The band gap in Ce₂TeO₂ amounts to about 2.1 eV. Take the band gap of PrZnAsO to be approximately 1.9 eV. It takes around 3.33 eV to lift an electron across the band gap of BaLa₂Ti₃O₁₀. Zn₃V₂TeO₁₀ is characterized by a band gap of about 2.96 eV. Lithium metatantalate possesses a band gap of 4.7 eV. Antimony(III,V) oxide's band gap is 3.26 eV. With a band gap of 2.1 eV, urania (UO₂) is a semiconductor. Yttrium oxyorthosilicate is an insulator. Its band gap is 6.69 eV. Eg(Pb₂Ge(SeO₃)₄) = 4.1 eV. The conduction band of strontium orthovanadate lies approximately 3.75 eV above its valence band.